Table 8. Band gap of some solids
Material	$E_g$ (eV)
Ti0.95Sb0.05O2	3.1
SbF3	4.3